FeSb₂Te has a forbidden gap of about 0.27 eV. LaPd₂Sb₂ is metallic, so its forbidden gap is 0 eV. Sb₄Br₂O₅ is known to have a forbidden gap of around 3.4 eV. Eg(SbNbO₄) = 3.1 eV.